Table 7. Band-gap energy of some solids
Material	$E_g$ (eV)
TiIrSb	2.4
distrontium iridium tetroxide	0.62
SrIr4In2Ge4	0.25
IrMn3	0
Pr3IrO7	0.5
SrIr2	0
iridium diarsenide (IrAs2)	1.0
B4Ir4Tm	0
IrW3	0
iridium	0